Experimental results

[measured] ThGeO4 (I41/amd, at room temperature, by x-ray diffraction under pressure, on a powder): pressure derivative of the bulk modulus = 4.6
[measured] BN (P63/mmc, at room temperature, by X-ray diffraction under pressure, on a powder): pressure derivative of the bulk modulus = 11